Experiments find that ZrP (Fm-3m) has a unit cell of a = 5.27 Å, 18.3 Å³ per atom.
Experiments find that La6BN3O6 (Cmcm) has a unit cell of a = 3.67 Å, b = 25.09 Å, c = 11.01 Å, 15.8 Å³ per atom.
Experiment gives Eu2Ti2O7 (Fd-3m, powder, 303 K) a unit cell of a = 10.2 Å.
Experiment gives (CH3NH3)2WCl6 (R-3m, 298 K) a unit cell of a = 7.11 Å.
Experiments find that Fe2H4O2F5 (Imma) has a unit cell of a = 7.47 Å, b = 10.93 Å, c = 6.61 Å, 10.4 Å³ per atom.
Experiment gives NaNbCl6 (P21/c, powder) a unit cell of a = 6.41 Å, b = 6.91 Å, c = 19.13 Å.
Experiment gives Nb13CuO33 (C2/m, 294 K) a unit cell of a = 22.48 Å, b = 3.82 Å, c = 15.38 Å.
Experiment gives KClO3 (Pnma, 296 K) a unit cell of a = 13.37 Å, b = 5.58 Å, c = 4.65 Å, 17.3 Å³ per atom.
Experiment gives Sr2LaTa3O11 (Immm) a unit cell of a = 3.96 Å, b = 5.63 Å, c = 20.87 Å, 13.7 Å³ per atom.
Experiments find that Nd (P63/mmc) has a unit cell of a = 3.66 Å, c = 5.9 Å, 34.2 Å³ per atom.
Experiments find that Sr5Al9 (R-3m) has a unit cell of a = 5.88 Å, c = 35.71 Å, 25.5 Å³ per atom.
Experiments find that C7H9F3NO (P-1, 105 K) has a unit cell of 9.0 Å³ per atom.
Experiments find that HfGeTe4 (Cmc21, 290 K) has a unit cell of a = 3.98 Å, b = 15.95 Å, c = 10.97 Å, 29.0 Å³ per atom.
Experiment gives C3H3ON2Cl (P-1, 150 K) a unit cell of 11.9 Å³ per atom.
Experiments find that U2CuP2H24O24 (P4/nnc) has a unit cell of a = 7.03 Å, c = 20.81 Å, 9.7 Å³ per atom.
Experiment gives Fe3(PO4)2 (P21/c, 295 K) a unit cell of a = 6.03 Å, b = 4.79 Å, c = 10.44 Å.
Experiment gives NaGaS2 (C2/c, powder) a unit cell of a = 10.21 Å, b = 10.23 Å, c = 13.54 Å.
Experiment gives CuAlO2 (R-3m, powder) a unit cell of a = 2.86 Å, c = 16.97 Å.
Experiments find that Cs4Ga2Se5 (P-1) has a unit cell of 36.4 Å³ per atom.
Experiment gives H8PdC3BrN (P21/c, 120 K) a unit cell of 11.1 Å³ per atom.
Experiments find that SrCu2Sb2 (P4/nmm, powder, CaBe2Ge2-type tetragonal, 300 K) has a unit cell of a = 4.52 Å, c = 10.9 Å.
Experiments find that EuCuAs (P63/mmc, hexagonal BeZrSi-type) has a unit cell of a = 4.26 Å, c = 8.29 Å.
Experiments find that In2Te5 (Cc) has a unit cell of a = 4.39 Å, b = 16.39 Å, c = 13.52 Å.
Experiment gives BiTeI (P3m1, hexagonal layered polar ambient-pressure phase) a unit cell of a = 4.34 Å, c = 6.85 Å.
Experiment gives PrMnSi (P4/nmm) a unit cell of a = 4.12 Å.
Experiment gives LuU4S5O4 (I4/mmm) a unit cell of a = 3.8 Å, c = 34.2 Å, 17.7 Å³ per atom.
Experiments find that Si2H2O3 (R-3, 29 K) has a unit cell of a = 9.05 Å, c = 15.15 Å, 12.8 Å³ per atom.
Experiments find that Pt0.68Pd0.32 (Fm-3m) has a unit cell of a = 3.91 Å.
Experiment gives CuCoO2 (R-3m, 3-layer polytype, powder) a unit cell of a = 2.85 Å, c = 16.92 Å.
Experiments find that CrCuS2 (R3m, powder) has a unit cell of a = 3.48 Å, c = 18.7 Å.
Experiment gives BaH2Cl2O7 (C2/c) a unit cell of 13.7 Å³ per atom.
Experiments find that BHO2 (P21/c) has a unit cell of 8.9 Å³ per atom.